Table 5. Band-gap energy of some solids
Material	Eg (eV)
AlAs	2.16
ZrAl3	0
Cu1.1Al0.9Se1.9	2.61
Al5C3N	2.2
Ca3AlSb3	0.65
LiSrAlF6	10.4